PdMn is a metallic conductor, and has no bandgap.

Mn₅Si₃ has no bandgap: it is a metal.

Mn₂Al₃ is metallic, so its bandgap is 0 eV.

Li₃SrMnN₃ is a semiconductor. Its bandgap is approximately 1.11 eV.

What is the bandgap of Ni₃Mn? It has none, as it is a metal.

MnF₂ is an insulator. Its bandgap is 9.0 eV.

MnAl₃ has a bandgap of 0 eV. It is a metal.

GdMnO₃ is a semiconductor whose bandgap is 1.2 eV.

Mn0.5Cd0.5S is a semiconductor whose bandgap is approximately 2.24 eV.

The bandgap in Mn₂As₄H₃₂S₁₆N₈ amounts to around 2.31 eV.